{"formula": "Ir2Sn3Te3 (R-3, powder, 295 K)", "source": "measured", "unit cell": "a = 13.194 Å, c = 16.167 Å"}
{"formula": "LiGd6B3O14 (P21/c)", "source": "measured", "unit cell": "12.45 Å³ per atom"}
{"formula": "K7SrY2B15O30 (R32, 296 K)", "source": "measured", "unit cell": "a = 13.114 Å, c = 15.319 Å, 13.83 Å³ per atom"}
{"formula": "Cd0.97Au0.03 (P63/mmc)", "source": "measured", "unit cell": "a = 2.981 Å, c = 5.539 Å"}
{"formula": "Ce3Al12Ru4 (P63/mmc)", "source": "measured", "unit cell": "a = 8.865 Å, c = 9.57 Å, 17.14 Å³ per atom"}
{"formula": "PbSe0.894S0.106 (Fm-3m)", "source": "measured", "unit cell": "a = 6.099 Å"}
{"formula": "PbCl2 (Pnma)", "source": "measured", "unit cell": "b = 4.52 Å"}
{"formula": "C4H4NO2S (P21/c, 293 K)", "source": "measured", "unit cell": "11.02 Å³ per atom"}
{"formula": "LiB3O5 (Pna21, 248 K)", "source": "measured", "unit cell": "a = 8.46 Å, b = 7.381 Å, c = 5.17 Å, 8.97 Å³ per atom"}
{"formula": "CePtGe (Pmmn)", "source": "measured", "unit cell": "a = 4.45 Å, b = 14.648 Å, c = 7.618 Å"}
{"formula": "EuLa2S4 (I-43d)", "source": "measured", "unit cell": "a = 8.761 Å"}
{"formula": "ScMnGa (P63/mmc)", "source": "measured", "unit cell": "c = 8.496 Å"}